composition	magnetic order (measured)
NdNiC2 (Amm2, of the Nd moments, by ac magnetic susceptibility, on a polycrystal, at low temperature, for Nd)	antiferromagnetic
DyTiSi (P4/nmm, of the Dy moments, at low temperature, for Dy)	antiferromagnetic
FeBiO3 (R3c, in a G-type pattern)	antiferromagnetic
YTiSi (P4/nmm, a Pauli paramagnet)	none
YbCuAl (P-62m)	none
TbScSb (P4/nmm, a cycloidal spiral with k = (δ, δ, 1/2), by neutron diffraction, at low temperature)	antiferromagnetic
SmCo2Ge2 (I4/mmm, of the Sm moments, down to 1.8 K, by magnetisation and specific heat, on a single crystal, for Sm)	antiferromagnetic
CrAuTe4 (P2/m, monoclinic P2/m)	antiferromagnetic
LaCoSi (P4/nmm, by magnetic susceptibility, on a powder)	none
LiFe2F6 (P42nm, by neutron diffraction, on a powder, at low temperature)	antiferromagnetic
TbGeRh (Pnma, down to 1.8 K, by magnetic susceptibility, on a polycrystal)	antiferromagnetic
EuCu2Sb2 (P4/nmm, of the Eu moments, in a collinear A-type pattern, at 0.4 K, by neutron diffraction, on a powder, for Eu)	antiferromagnetic
YNi4B (P6/mmm, at 5 K, from the magnetic susceptibility)	none
UMn2 (Imma, down to 1.4 K, by nuclear quadrupole resonance)	none
YbVO3 (Pnma, of the V moments, in a G-type pattern, at 1.5 K, by neutron diffraction, on a polycrystal, for V)	antiferromagnetic
La2Ni7 (P63/mmc, hexagonal Ce2Ni7 type)	antiferromagnetic
ReCl5 (P21/c, down to 2 K, by magnetic susceptibility and specific heat)	antiferromagnetic
CeNiSb2 (P4/nmm, of the Ce moments, at low temperature, for Ce)	ferromagnetic
Fe(NCS)2 (C2/m, at 10 K, by neutron diffraction, on a powder)	antiferromagnetic
BaCoF4 (Cmc21, collinear, on a single crystal, at low temperature)	antiferromagnetic
Au2Si2Tb (I4/mmm, by magnetic measurements)	antiferromagnetic
CeGeSc (I4/mmm, on a polycrystal, at low temperature)	antiferromagnetic
Gd2Ni7 (R-3m, in a sample that was 37% the hexagonal polytype, at 4 K, by magnetisation measurements, on a polycrystal)	ferrimagnetic
BaCoS2 (P4/nmm, in a stripe pattern, by neutron diffraction)	antiferromagnetic